composition	unit cell (lab-measured)
C12H10CoKN10 (C2/c, 93 K)	12.08 Å³ per atom